Band gap
- BaPd(IO3)4: 1.97 eV
- Cs4PbI6: 3.38 eV
- BiOI: 1.79 eV
- Cs3Sb2I9: 2.04 eV
- RbI: 6.1 eV
- C8H22N2OBi2I8: 1.91 eV
- BiI: 0.14 eV
- Sb5O7I: 3.3 eV
- BaBrI: 5.58 eV
- Cs2TiBr2I4: 1.04 eV